Values from experiment

[lab-measured] In7Pt3 (Im-3m, polycrystal, 312 K): Fundamental nuclear quadrupole interaction frequency (magnitude; a measure of the local electric field gradient, which is axially symmetric) at a trace 111Cd atom (spin 5/2 level) replacing In on the 16f site of In7Pt3, the site with 4 atoms per formula unit, at 39 °C: value = 87.3 Mrad/s